When BaCeO3 (Pnma, polycrystal, 298.15 K) is measured, the standard entropy is 145.8 J/(mol K).

When BiTeBr (P3m1, 298 K) is measured, the standard entropy is 151.5 J/(mol K).

Researchers measured ZnFe2O4 (Fd-3m, 298.15 K) and found that its standard entropy is 150.7 J/(mol K).

Researchers measured BiSeI (Pnma, give or take 1.5, at 298 K, by electromotive force measurements) and found that its standard entropy is 147 J/(mol K).

Researchers measured Ho2O3 (Ia-3, 298.15 K) and found that its standard entropy is 158.2 J/(mol K).

Researchers measured Sm (R-3m, 298.15 K) and found that its standard entropy is 69.6 J/(mol K).

Researchers measured Co2Te3O8 (C2/c, powder, 298.15 K) and found that its standard entropy is 319.2 J/(mol K).

Researchers measured Mn3O4 (I41/amd, 298.15 K) and found that its standard entropy is 164.1 J/(mol K).

Researchers measured Ag3Sb (Pmmn, extrapolated from 350–500 K, at 298 K, by a solid-state galvanic cell) and found that its standard entropy is 195.9 J/(mol K).

Researchers measured TiAl2O5 (Cmcm, 298.15 K) and found that its standard entropy is 109.4 J/(mol K).

Researchers measured KReO4 (I41/a, 298.15 K) and found that its standard entropy is 164.7 J/(mol K).

When NH4Al(SO4)2 (P321, 298.15 K) is measured, the standard entropy is 216.3 J/(mol K).